Table 9. Energy gap of some solids
Material	$E_g$ (eV)
Pb3.0SBr1.2I2.8	2.26
Zn3Pb3TeV2O14	3.68
lead oxymolybdate	4.25
YPd2Pb	0